Table 3. Band gap of some solids
Material	E_g (eV)
Cs2SnBr4.25Cl1.75	3.33
Cs2SnCl2.97Br3.03	3.59